In8S2.82Te12.18 has a 1.12 eV bandgap.

Cu2Te is known to have a bandgap of 1.04 eV.